For NbNi2Sn, the band gap is zero.

How wide is the band gap in Sr2Ni0.2Zn0.8TeO6? It's 4.05 eV.

Ni3(PO4)2's band gap is 4.74 eV.

CdCNi3 is a metal (Eg = 0 eV).

The band gap of Y2Ni7 is 0 eV, as it is metallic.

For SrNiSn3, the band gap is zero.